YRu4P12 is a metallic conductor, and has no forbidden gap.

The forbidden gap of Ba3Y4O9 is about 5.59 eV.

AgYSiS4 possesses a forbidden gap of 3.18 eV.

For MgY6Si2S14, Eg = 2.26 eV.

The conduction band of YLF lies approximately 10.3 eV above its valence band.

What is the forbidden gap of Pt2Y? It has none, as it is a metal.